Values from experiment

InTe (I4/mcm, powder): Upper bound on the solubility of Pb replacing In in tetragonal InTe (x in In1-xPbxTe, either In site): the limit lies below this amount, and weak PbTe reflections already appear at nominal x = 0.5% | lab-measured | value 1 % of In atoms